Task: give the experimental result for Mg0.95Mo0.05B2 (P6/mmm).
Answer: unit cell a = 3.084 Å

Q: What unit cell has been measured for BaFe1.06Ni0.94P2O8 (R-3)?
A: a = 4.83 Å, c = 23.35 Å.